GaSe possesses a forbidden gap of about 2.05 eV. For Sr2GaSbO6, the forbidden gap is about 3.83 eV. Consider GaP0.5As0.5, which has a forbidden gap of around 2.03 eV. Lu(FeGe)2 is a metal ($E_g$ = 0 eV). How wide is the forbidden gap in FeSe2? It's about 0.9 eV. Sr2FeMoO6 is a metallic conductor, and has no forbidden gap.